| Material | E_g (eV) |
|---|---|
| ScPt2 | 0 |
| Sc3Rh | 0 |
| Re2Sc | 0 |
| Ba2ScSbO6 | 4.2 |